NaSnP is a semiconductor whose band gap is 0.95 eV.

With a band gap of 6.46 eV, Cs2NaLu0.995Ce0.005Br6 is an insulator.